Experimental results

compound	value (measured) [kJ/mol]
Cu2Se (Fm-3m, powder, alpha to beta (superionic cubic)): alpha to beta transition enthalpy per formula unit, from DSC peak area	6.3
Fe (Fm-3m): Absorption energy (heat of solution) of interstitial H in fcc (gamma) iron, per mole of H atoms, relative to H2 gas (positive = endothermic)	26.2
Ti (P63/mmc): Arrhenius activation energy for diffusion of dilute In impurity atoms in hcp (alpha) Ti between 823 and 1073 K (±40 kJ/mol; prefactor 2.0e-6 m2/s), typical of a substitutional solute	260
Fe (Fm-3m): Heat released when the fcc Fe-Cu solid solution with 49 at.% Cu decomposes on heating into bcc Fe and fcc Cu (positive: the alloy lies above the separated phases). About 20% of the Fe stays in a non-magnetic fcc form afterwards	9.7